Q: What optical gap has been measured for Cd0.988Bi0.012O (Fm-3m, film, optical absorption)?
A: 2.15 eV.

Task: give the experimental result for RbSn2Br5 (I4/mcm, powder, diffuse reflectance, 295 K).
Answer: optical gap 3.08 eV

Task: give the experimental result for C22H14 (P-1, reflectance and transmission, 10 K).
Answer: optical gap 1.78 eV

Q: What optical gap has been measured for SnO2 (P42/mnm, nanostructure, diffuse reflectance, 295 K)?
A: 3.72 eV.

Q: What optical gap has been measured for DyOBr (P4/nmm, powder, tetragonal layered, DyOCl-type, diffuse reflectance spectroscopy)?
A: 5.41 eV.

Q: What optical gap has been measured for Ba2InSbSe5 (Cmc21, at an unstated temperature)?
A: 1.92 eV.

Q: What optical gap has been measured for WSe2 (P63/mmc, monolayer, monolayer 1H, photoluminescence, 78 K)?
A: 1.74 eV.

Task: give the experimental result for Sr2ZnCu2(SO)2 (I4/mmm, at an unstated temperature, on a film).
Answer: optical gap 2.7 eV

Q: What optical gap has been measured for LiCaAlF6 (P-31c, VUV absorption edge at 112 nm)?
A: 11.07 eV.

Q: What optical gap has been measured for CsSnCl3 (P21/c, at room temperature, by UV-visible absorption spectroscopy, on a powder)?
A: 3.33 eV.

Q: What optical gap has been measured for C2H5NO2 (P31, UV-vis transmission)?
A: 4.86 eV.

Task: give the experimental result for ScPO4 (I41/amd, powder, exciton peak in VUV luminescence excitation spectrum).
Answer: optical gap 7.5 eV